Ni (Fm-3m): Critical Rh content of fcc Ni-Rh alloys at which the ordered ferromagnetic moment falls to zero (ferromagnetic below this Rh content) | experimental | value 37 at.% Rh